Values from experiment

formula	unit cell (experimental)
Rh2O3 (Pbcn)	a = 7.243 Å, b = 5.169 Å, c = 5.381 Å
CaPtF6 (R-3)	a = 5.24 Å, c = 14.78 Å
LaIr2Si2 (P4/nmm, powder)	a = 4.187 Å, c = 9.938 Å
C4H2KO2 (P21/c, 293 K)	12.28 Å³ per atom
Na3FePCO7 (P21/m, 300 K)	11.75 Å³ per atom
CoH15C4S2N2O8 (P-1, 120 K)	9.71 Å³ per atom
MnSb2F12 (P-1)	a = 5.173 Å, b = 5.549 Å, c = 8.882 Å
C6H4O4N3Cl (Cc, 106 K)	11.10 Å³ per atom
La15B14C19 (P21/c)	15.55 Å³ per atom
Li4H4Rh (I4/m)	c = 4.09 Å
Cs1.9Sn0.9In0.1I5.8 (Fm-3m, doped, cubic vacancy-ordered double perovskite)	a = 11.655 Å
Eu2Ir2O7 (Fd-3m, powder, 295 K)	a = 10.286 Å
MnAl2P2H18O18 (P-1)	8.25 Å³ per atom
P2W (C2/m)	14.60 Å³ per atom
Sr4CoRe2O12 (R-3m, powder, 295 K)	a = 5.545 Å
LaTlPd (P-62m)	a = 7.873 Å, c = 4.027 Å